CsB3O5 is known to have a bandgap of 7.42 eV.

With a bandgap of 2.57 eV, CsCdDySe3 is a semiconductor.

Cs2NaFeCl6 is known to have a bandgap of 2.07 eV.

Another example is Cs4PbI6, with a bandgap of around 3.38 eV.